Experimental results

IrO2 (P42/mnm, 295 K) was studied experimentally, and its resistivity equals 30 μΩ cm. Co1.25Ge (P213, 300 K) was studied experimentally, and its resistivity equals 120 μΩ cm.